Some typical values of the band gap are 1.65 eV for KTbSe₄, 0 eV for ThTc₂, 0 eV for Tc₃W₂ and 0 eV for Tc.